Mo3Os is a metallic conductor, and has no band gap. What is the band gap of Os2Y? It has none, as it is a metal. Os has a band gap of 0 eV. It is a metal. CeOs4P12's band gap is 0.3 eV. With a band gap of 0.2 eV, Sb2Os is a narrow-gap material. For PrOs4Sb12, the band gap is zero.